Measured properties

## ZnO (Fm-3m, film): Linear coefficient A1 in the long-wavelength refractive index of rocksalt MgxZn1-xO, n = 2.146 + A1 x + 0.083 x^2, fitted for Mg fractions x = 0.68 to 1 (uncertainty 0.01). Negative means the index falls as Mg replaces Zn
Lab-measured results
value: -0.508 per unit Mg fraction x